For BiSeI, E_g = 1.32 eV.

The valence and conduction bands of NaK₃Sn₃Se₈ are separated by 2.2 eV.

The band gap is 2.28 eV in LaFS0.25Se0.75, against 1.87 eV in Nd₄Se₃O₄.

The valence and conduction bands of SbSeI are separated by 1.7 eV.

In2FeS3.6Se0.4 is a semiconductor whose band gap is 1.33 eV.

Ga0.90In0.10Se's band gap is 1.92 eV.

Tl₄GeSe₄ is a semiconductor. Its band gap is 1.6 eV.

Another example is Cs₂MgSn₃Se₈, with a band gap of about 1.92 eV.

Another example is SiSe₂, with a band gap of 2.4 eV.